- Ga2FeS4 (P-3m1, from the magnetic susceptibility): Curie-Weiss temperature (measured) -160 K
- Cs2AgF4 (Cmce, from the paramagnetic susceptibility): Curie-Weiss temperature (measured) 30 K
- Ba2FeSbS5 (Pnma, fitted between 250 and 300 K, from the magnetic susceptibility, on a powder): Curie-Weiss temperature (measured) -67 K
- GdIn3 (Pm-3m, from the magnetic susceptibility, on a single crystal): Curie-Weiss temperature (measured) -105 K
- CrCuS2 (R3m, from the magnetic susceptibility, on a powder, for Cr): Curie-Weiss temperature (measured) -118 K
- VI2 (P-3m1): Curie-Weiss temperature (measured) -143 K
- Cr3S4 (C2/m): Curie-Weiss temperature (measured) -547 K
- USb2 (P4/nmm, from the magnetic susceptibility): Curie-Weiss temperature (measured) 18 K